For Ga₂SeTe₂, E_g = 1.27 eV. Ba₃Zn₆(TeO₆)(Si₂O₇)₂ is characterized by a forbidden gap of approximately 4.4 eV. AgBiTe₂ is a narrow-gap material with a forbidden gap of around 0.3 eV. TaTe₂ is a metal, with no forbidden gap.